Ni21Zr8 is a metal ($E_g$ = 0 eV).

BaZr0.92Fe0.08O3 has a 3.2 eV forbidden gap.

What is the forbidden gap of ZrNi2Ga? It has none, as it is a metal.

BaZrS3 exhibits a forbidden gap of approximately 1.81 eV.

ZrI2 is a narrow-gap material whose forbidden gap is 0.1 eV.

Take the forbidden gap of SnZrSe3 to be around 1.07 eV.